KMnCuTe2 is a semiconductor. Its band gap is around 0.95 eV.

Cu2S (chalcocite) is a semiconductor whose band gap is around 1.2 eV.